Experimental results

By experiment, one obtains for YbIn5Co (P4/mmm, roughly, at 20 K, by x-ray absorption, on a powder) a lanthanide valence of 2.3.
Measurements on EuMn2Sb2 (P-3m1, at 4.2 K, by Mössbauer spectroscopy) yield a lanthanide valence of 2.